compound	unit cell (measured)
ZrTlF5 (P21/c)	15.1 Å³ per atom
Bi2CuO4 (P4/ncc)	a = 8.5 Å, c = 5.82 Å
GdFe3.96Al8 (I4/mmm)	a = 8.77 Å, c = 5.04 Å
K3Ta2Ag3S8 (C2/c)	25.4 Å³ per atom
VCdCuO4 (Cmcm)	a = 5.92 Å, b = 9.06 Å, c = 6.63 Å, 12.7 Å³ per atom
MnNi3 (Pm-3m)	a = 3.59 Å
NbFeTe2 (Pmna, orthorhombic LT phase, Pncm setting)	a = 7.24 Å, b = 6.25 Å, c = 7.93 Å
NaHg2 (P6/mmm)	a = 5.03 Å, c = 3.23 Å, 23.6 Å³ per atom
Cr3NiB6 (Cmcm)	a = 3.03 Å, b = 18.11 Å, c = 2.96 Å
AgC5O3NH6S4 (P21/c, 293 K)	13.1 Å³ per atom
KCoO2 (P4/nmm)	a = 3.81 Å, c = 7.91 Å, 14.4 Å³ per atom
Sn0.8519Sb0.1481O2 (P42/mnm, nanostructure)	a = 4.74 Å, c = 3.19 Å
C19H16N2OS (P1, 100 K)	10.0 Å³ per atom
LuZnCuAs2 (P-3m1)	c = 6.63 Å
AlH18CS2N3O14 (P31m)	a = 11.75 Å, c = 8.94 Å, 9.1 Å³ per atom
BaCa2Si3O9 (P-1)	13.2 Å³ per atom
H9C3N (Pbcn, 150 K)	a = 23.29 Å, b = 6.24 Å, c = 5.98 Å, 8.3 Å³ per atom
FeH12C2N2Cl4 (Pccn, 200 K)	a = 7.18 Å, b = 7.18 Å, c = 19.09 Å, 11.7 Å³ per atom
MgB2 (P6/mmm, powder, 300 K)	a = 3.08 Å, c = 3.52 Å
BaVS3 (C2221)	a = 6.76 Å, b = 11.49 Å, c = 5.6 Å, 21.7 Å³ per atom
MnBi12O20 (I23, 293 K)	a = 10.23 Å, 16.2 Å³ per atom
SrCa2WN4 (Pbca)	a = 9.34 Å, b = 11.32 Å, c = 10.18 Å, 16.8 Å³ per atom
LiAlS3Cl4O6 (Pnma)	a = 9.52 Å, b = 10.17 Å, c = 13.27 Å, 21.4 Å³ per atom
Al3Os2 (I4/mmm)	a = 3.11 Å, c = 14.18 Å